Task: give the experimental result for Er2CoGa8 (P4/mmm, along c, from the magnetic susceptibility, on a single crystal).
Answer: effective paramagnetic moment 9.59 μB

Q: What effective paramagnetic moment has been measured for CeNi9Ge4 (I4/mcm, roughly, fitted above 100 K, from a modified Curie–Weiss fit, on a polycrystal)?
A: 2.5 μB.

Q: What effective paramagnetic moment has been measured for TbCo2Ge2 (I4/mmm, from the magnetic susceptibility, on a single crystal)?
A: 9.9 μB.

Q: What effective paramagnetic moment has been measured for UAu2Si2 (I4/mmm, in the basal plane, fitted above about 60 K, from the magnetic susceptibility, on a single crystal)?
A: 3.05 μB.

Task: give the experimental result for NdRuAsO (P4/nmm, fitted from 50 to 300 K, from a Curie–Weiss fit, on a polycrystal).
Answer: effective paramagnetic moment 3.5 μB

Task: give the experimental result for Ce2PdIn8 (P4/mmm, fitted above 70 K, from a Curie–Weiss fit, on a polycrystal).
Answer: effective paramagnetic moment 2.41 μB

Q: What effective paramagnetic moment has been measured for Ce6Ni6P17 (I-43m, fitted above 200 K, from a Curie–Weiss fit, on a powder)?
A: 2.52 μB.

Q: What effective paramagnetic moment has been measured for Dy2CoGa8 (P4/mmm, along a, with the field along a, from the magnetic susceptibility, on a single crystal)?
A: 10.53 μB.

Q: What effective paramagnetic moment has been measured for EuAg4Sb2 (R-3m, along c, fitted from 20 to 300 K, from a Curie–Weiss fit, on a single crystal)?
A: 7.86 μB.

Task: give the experimental result for PrCoGe3 (I4mm, up to 300 K, by a Curie–Weiss fit of susceptibility, on a polycrystal).
Answer: effective paramagnetic moment 3.52 μB

Q: What effective paramagnetic moment has been measured for CeTe3 (Cmcm, a mean over directions, from a Curie–Weiss fit, on a single crystal)?
A: 2.41 μB.

Task: give the experimental result for CePd2Ge2 (I4/mmm, along c, up to 300 K, from a Curie–Weiss fit, on a single crystal).
Answer: effective paramagnetic moment 2.74 μB